What is the forbidden gap of calcium diantimonide (CaSb2)? It has none, as it is a metal.

Calcium fluoride (CaF2) has a forbidden gap of 12.0 eV.

Potassium calcium niobate is characterized by a forbidden gap of 3.5 eV.

The accepted value for the forbidden gap of Na2Ca2(CO3)3 is about 6.05 eV.

CaCsFe4As4 is a metal (E_g = 0 eV).

For calcium thioaluminate, the forbidden gap is about 4.63 eV.